- C5H11Cl2O3V (P-1, 173 K): unit cell (experimental) 10.4 Å³ per atom
- Ho3InN (Pm-3m): unit cell (experimental) a = 4.76 Å
- KPH2O4 (I-42d): unit cell (experimental) a = 7.43 Å, c = 6.97 Å, 12.0 Å³ per atom
- TlFeCl3 (P63/mmc, powder): unit cell (experimental) a = 6.98 Å, c = 6.01 Å
- CsC4O2N2H3S (C2/m, 300 K): unit cell (experimental) 13.8 Å³ per atom
- Hg3S2Cl2 (I213): unit cell (experimental) a = 8.9 Å
- Li3NbO4 (C2/m, 20 K): unit cell (experimental) 9.4 Å³ per atom
- DyNiSb (F-43m, powder): unit cell (experimental) a = 6.3 Å
- C5H8O2S (P-1, 193 K): unit cell (experimental) 9.5 Å³ per atom
- CoCN2 (P63/mmc, 293 K): unit cell (experimental) a = 3.21 Å, c = 9.39 Å, 10.5 Å³ per atom
- ZnGa0.994Al1.006O4 (Fd-3m, 295 K): unit cell (experimental) a = 8.21 Å
- Gd3Cu4Sn4 (Immm): unit cell (experimental) a = 4.47 Å, b = 6.95 Å, c = 14.74 Å, 20.8 Å³ per atom
- Cs2PdCl4 (P4/mmm): unit cell (experimental) a = 7.42 Å, c = 4.68 Å, 36.8 Å³ per atom
- CsNdS2 (P63/mmc): unit cell (experimental) a = 4.21 Å
- K2ZnF4 (I4/mmm): unit cell (experimental) a = 4.06 Å, c = 13.11 Å, 15.4 Å³ per atom
- Na3FePCO7 (P21/m, 300 K): unit cell (experimental) 11.7 Å³ per atom
- MgO (Fm-3m, 300 K): unit cell (experimental) a = 4.21 Å, 9.3 Å³ per atom
- SrCrO4 (P21/c, powder, monazite-type, P21/n setting): unit cell (experimental) a = 7.07 Å, b = 7.38 Å, c = 6.74 Å
- K9Li3Nd3B7O21 (P2/c, 296 K): unit cell (experimental) 14.1 Å³ per atom
- CsUHSe2O8 (P21/c, 100 K): unit cell (experimental) 17.3 Å³ per atom
- Ba0.1Eu0.9TiO3 (Pm-3m, 86% dense, 295 K): unit cell (experimental) a = 3.91 Å
- CePdAl3 (Cmcm, orthorhombic, Cmcm setting, 300 K): unit cell (experimental) a = 6.38 Å
- SmScO3 (Pnma, orthorhombic perovskite, Pnma setting): unit cell (experimental) a = 5.76 Å, b = 7.96 Å, c = 5.53 Å
- CaCO3 (Pnma): unit cell (experimental) a = 5.74 Å, b = 4.96 Å, c = 7.97 Å, 11.4 Å³ per atom